| composition | unit cell, measured |
|---|---|
| Sr2ScO3CuS (P4/nmm, powder) | a = 4.048 Å |
| Ba4As2O (I4/mmm) | c = 17.336 Å |
| WS2 (P63/mmc, monolayer, 2H monolayer, 77 K) | a = 3.15 Å |
| Hf3Si2 (P4/mbm, powder) | a = 6.982 Å |
| PPd6 (P21/c) | 14.72 Å³ per atom |
| C15H8S3 (P21/c, 113 K) | 11.44 Å³ per atom |
| Au4Si (Aea2, orthorhombic superstructure of distorted PtHg4 type, C2ce setting, 300 K) | a = 5.549 Å, b = 23.632 Å, c = 7.883 Å |
| LaCuO2 (R-3m) | a = 3.83 Å, c = 17.1 Å, 18.10 Å³ per atom |
| Sm2SiTeO4 (Pbcm) | a = 6.201 Å, b = 7.091 Å, c = 11.077 Å, 15.22 Å³ per atom |
| Bi2Pt2O7 (Fd-3m, powder, pyrochlore) | a = 10.371 Å |
| BaOsF6 (R-3, 100 K) | a = 7.329 Å, c = 7.266 Å |
| LaFeAsO (P4/nmm) | a = 4.035 Å, c = 8.741 Å, 17.79 Å³ per atom |
| SbIrS (Pca21) | a = 6.025 Å, b = 6.025 Å, c = 6.025 Å, 18.23 Å³ per atom |
| ScV0.2P0.8O4 (I41/amd) | a = 6.598 Å, c = 5.846 Å |
| C12H10Hg (P21/c, 120 K) | 10.42 Å³ per atom |
| Fe4Ni5Pt (Fm-3m) | a = 3.627 Å |
| H7C6O3F (P212121, 293 K) | a = 6.346 Å, b = 7.854 Å, c = 12.129 Å, 8.89 Å³ per atom |
| TiCu2Te3 (C2/m) | 23.34 Å³ per atom |
| Bi2Te3 (R-3m, rhombohedral tetradymite, hexagonal setting) | c = 30.47 Å |
| Gd3B2O6F3 (C2/c, powder) | a = 12.534 Å, b = 6.237 Å, c = 8.36 Å |
| CdBiS2Cl (Pnma, 293.15 K) | a = 9.541 Å |
| LaFeSiH (P4/nmm, powder, tetragonal, 5 K) | a = 4.026 Å, c = 7.976 Å |
| Ca2B5H2ClO10 (P1) | 10.25 Å³ per atom |
| Cd2H11C6N2Cl5O3 (P-1, 296 K) | 13.33 Å³ per atom |